## LaNbO4 (C2/c, polycrystal, 98% dense): Unit-cell volume (4 formula units) of monoclinic LaNbO4 with 15% of Nb replaced by As, at room temperature (undoped: 332.79 A^3)
Experimental results
value: 333.4 A^3